| Compound | Eg (eV) |
|---|---|
| SrPt₂Bi₂ | 0 |
| Mo₃Pt | 0 |
| PuPt₂In₇ | 0 |
| MgPtSi | 0 |
| Ce₃Pt₃Sb₄ | 0.08 |
| SrPtAs | 0 |